UAgCu4
Band gap: 0 eV

Ag0.65Bi0.45I2
Band gap: 1.5 eV

RbZnAgS2
Band gap: 2.05 eV

Cs2AgTlCl6
Band gap: 1.96 eV